Band gap
- Sr0.95La0.05TiO3: 3.02 eV
- Sr2Sb2S3O2: 2.44 eV
- SrLiAl3N4: 4.7 eV
- strontium magnesium tungstate: 3.6 eV
- CsTaWO6: 3.5 eV
- tantalum hemicarbide (Ta2C): 0 eV